Another example is AgScO2, with a bandgap of 3.8 eV. The bandgap in SrCrO4 amounts to 2.44 eV.